Laboratory data

As measured, LiAlH4 (P21/c, 298 K) is found to have a formation enthalpy of -120 kJ/mol.

MgB2 (P6/mmm) was studied experimentally, and its formation enthalpy equals -51.5 kJ/mol.